$E_g$(sodium antimonide (Na3Sb)) = 1.1 eV.

Take the forbidden gap of Na2Ga2SnS6 to be about 2.29 eV.

With a forbidden gap of 2.48 eV, NaInS0.5Se1.5 is a semiconductor.

The forbidden gap in Rb3Na(MoO4)2 amounts to 4.84 eV.